Some typical values of the band gap are 3.1 eV for Ga4SnS7, 2.14 eV for Ga2Sn2S5, 2.4 eV for K2Hg3Sn2S8, 0 eV for Mn3SnC, 0.25 eV for Tl2SnTe5, 3.62 eV for Sn3PO5F, 3.32 eV for Ti0.99Sn0.01O2, 0 eV for Rh4Sn13Sr3, 2.4 eV for TaIrSn and 0.21 eV for Sn1.03Te.